SrY2S4 is known to have a band gap of 3.1 eV.

It takes around 2.0 eV to lift an electron across the band gap of LaS3Y.

YMo6Se8 is a metallic conductor, and has no band gap.

Eg(CsZnYSe3) = 2.41 eV.

YSeBO2 is known to have a band gap of 3.45 eV.

For YPd2Si2, the band gap is zero.

YCo3B2 has a band gap of 0 eV. It is a metal.

For YAG, Eg = 6.5 eV.

The band gap of Y3Ir is 0 eV, as it is metallic.

BiYWO6 is a semiconductor with a band gap of 2.71 eV.